Table 2. Band gap of some solids
Material	Eg (eV)
KZn₂BO₃Br₂	5.93
KCu₄S₂Te	0
potassium hexaiodotellurate(IV)	1.38
KTbSe₄	1.65
K₄Ce₂Ta₁₀O₃₀	2.3
K₄Hf₃Se₁₄	2.02